| Crystal | Band gap (eV) |
|---|---|
| SrHfO3 | 6.1 |
| LiBi4Nb3O14 | 3.0 |
| Sr2CaMoO6 | 2.7 |
| MgTi2(PO5)2 | 3.37 |